Values from experiment

| formula | unit cell, experimental |
|---|---|
| K2GaAs2 (P21/c) | 31.43 Å³ per atom |
| Yb4As2O (I4/mmm) | a = 4.562 Å, c = 15.44 Å |
| Re0.95W0.05B2 (P63/mmc) | a = 2.901 Å, c = 7.492 Å |
| Nb0.7Ta0.3Se2 (P63/mmc) | a = 3.442 Å, c = 12.56 Å |
| CuC2N4H3S (P21/c, 296 K) | 11.15 Å³ per atom |
| H2O (R-3) | a = 12.918 Å, c = 6.221 Å, 8.32 Å³ per atom |
| Mn1.06Fe0.94AlB2 (Cmmm) | a = 2.931 Å, b = 11.029 Å, c = 2.899 Å |
| TiVO4 (P42/mnm) | c = 2.95 Å |
| FeSn3C8Se7N5 (P212121, 293 K) | a = 12.496 Å, b = 13.774 Å, c = 14.023 Å, 25.14 Å³ per atom |
| Bi3Se5O14F (P21, 296 K) | 15.92 Å³ per atom |
| Cs2Sn0.75Ti0.25Br6 (Fm-3m, vacancy-ordered double perovskite, cubic) | a = 10.74 Å |
| Er2CuTe2S2O14 (P-1, 298 K) | 13.23 Å³ per atom |
| LiCdBO3 (P-6) | a = 8.324 Å, c = 3.264 Å, 10.88 Å³ per atom |
| Y2.94Yb0.06Al5O12 (Ia-3d, doped, garnet, cubic, 296 K) | a = 12.03 Å |
| CsFe2Te3 (Cmcm, powder) | a = 10.438 Å, b = 12.501 Å, c = 5.958 Å |
| Ca2CoSi2O7 (P-421m) | a = 7.826 Å, c = 5.015 Å, 12.80 Å³ per atom |